Researchers measured MgSiO3 (Pbca) and found that its elastic constant C23 is 73 GPa.

When Al2SiO4.58F1.42H0.58 (Pnma) is measured, the elastic constant C23 is 83.7 GPa.